{"formula": "P (Cmce, film, 4 layers): Shift of the lowest optical transition E11 (optical band gap) of 4-layer black phosphorus per 1% of in-plane biaxial strain, tensile positive (the gap widens under tension); linear fit within about ±0.3%", "source": "measured", "value [meV/%]": 185}
{"formula": "WS2 (P63/mmc, nanostructure, 2 layers): Shift of the indirect-gap (I) exciton emission of bilayer WS2 per 1% of in-plane uniaxial tensile strain, applied through the substrate; in-plane crystal direction not stated. Negative means the indirect gap narrows under tension (uncertainty 5 meV/%)", "source": "measured", "value [meV/%]": -70}
{"formula": "P (Cmce, film, 6 layers): Shift of the second subband transition E22 (second valence to second conduction subband, above the band gap) of 6-layer black phosphorus per 1% of in-plane biaxial strain, tensile positive (blueshift under tension); linear fit between -0.3% and +0.3%", "source": "measured", "value [meV/%]": 167}
{"formula": "WSe2 (P-6m2, film, 1 layer, 10 K): Redshift (fall in energy) of the bright K-K A exciton, the optical gap, of monolayer WSe2 per 1% of biaxial tensile in-plane strain, at 10 K and strains up to about 1.5%; a positive number means the energy falls under tension; uncertainty 6 meV/%", "source": "measured", "value [meV/%]": 118}
{"formula": "WS2 (P63/mmc, nanostructure, 2 layers): Shift of the direct A exciton emission of bilayer WS2 per 1% of in-plane uniaxial tensile strain, applied through the substrate; in-plane crystal direction not stated. Negative means a redshift under tension (uncertainty 5 meV/%)", "source": "measured", "value [meV/%]": -61}
{"formula": "InSe (R3m, nanostructure, 5 nm): Increase of the band-gap photoluminescence energy of a 5 nm thick gamma-InSe flake per 1% in-plane uniaxial compressive strain (positive value = gap widens under compression; up to 0.62% compression, in-plane direction not stated)", "source": "measured", "value [meV/%]": 140}
{"formula": "P (Cmce, film, 6 layers): Shift of the lowest optical transition E11 (optical band gap) of 6-layer black phosphorus per 1% of in-plane biaxial strain, tensile positive (the gap widens under tension); linear fit between -0.3% and +0.3%", "source": "measured", "value [meV/%]": 222}
{"formula": "WSe2 (P63/mmc, monolayer, 1H monolayer): magnitude of exciton redshift per % biaxial tensile strain", "source": "measured", "value [meV/%]": 83}
{"formula": "MoSe2 (P63/mmc, film, 1 layer): Slope of the B-exciton energy (the spin-orbit-split transition above the optical gap) of monolayer MoSe2 with in-plane biaxial strain, tensile positive, per 1% of substrate deformation. Measured in compression from 0 to about -1.2%, where the exciton moves up in energy; the purely thermal shift is subtracted. Uncertainty 4 meV/%", "source": "measured", "value [meV/%]": -66}
{"formula": "InSe (R3m, nanostructure, 5 layers): Decrease of the band-edge photoluminescence energy of 5-layer gamma-InSe per 1% in-plane uniaxial tensile strain (positive value = gap narrows under tension; fastest rate among several flakes, strain up to 1.15%). The in-plane direction of the strain is not stated", "source": "measured", "value [meV/%]": 99}